Laboratory data

[experimental] Y2O3 (Ia-3, polycrystal, 99.7% dense): transverse speed of sound = 3.7 km/s
[experimental] Al2(FeSi)3 (P-1, polycrystal, 98% dense): transverse speed of sound = 4.5 km/s
[experimental] Mo (Im-3m, polycrystal, 295 K): transverse speed of sound = 3.4 km/s
[experimental] UN (Fm-3m, polycrystal): transverse speed of sound = 2.8 km/s
[experimental] Sc2O3 (Ia-3, at room temperature, by ultrasonic pulse-echo, on a polycrystal): transverse speed of sound = 4.8 km/s
[experimental] EuAgSb (P63/mmc, ceramic, hexagonal, Ag site fully occupied): transverse speed of sound = 2 km/s
[experimental] GeTe (R3m, polycrystal, 300 K): transverse speed of sound = 1.7 km/s
[experimental] CaSO4 (Cmcm, from the bulk and shear moduli): transverse speed of sound = 3.1 km/s